The accepted value for the band gap of CsBi4Te6 is 0.1 eV.

Bi2Te1.5S1.5 is a narrow-gap material. Its band gap is about 0.2 eV.

It takes about 0.3 eV to lift an electron across the band gap of TmTe.

The valence and conduction bands of GaTe0.6Se0.4 are separated by 1.78 eV.